With a band gap of about 0.35 eV, FeGa2.466Al0.534 is a narrow-gap material.

What is the band gap of NiAl3? It has none, as it is a metal.

Another example is CuAlTe2, with a band gap of around 2.06 eV.

With a band gap of 3.6 eV, LiAlSe2 is a wide-gap material.